The forbidden gap of Ba0.42Sr0.58Si2 is about 1.17 eV.

Sr1.3Pb0.7GeSe4 is known to have a forbidden gap of 1.65 eV.

What is the forbidden gap of SrO? It is 5.8 eV.

LiSrAlF₆ is an insulator whose forbidden gap is 10.4 eV.